It takes about 4.14 eV to lift an electron across the band gap of Sr₂ZnTeO₆. HgIn₂Te₄ is characterized by a band gap of approximately 0.86 eV. Eg(Zn₃Pb₃TeP₂O₁₄) = 4.9 eV. MoTe₂ is a semiconductor. Its band gap is 1.0 eV. With a band gap of about 0.11 eV, Pb0.85Sn0.15Te is a narrow-gap material. The accepted value for the band gap of CdTeO₃ is 3.9 eV.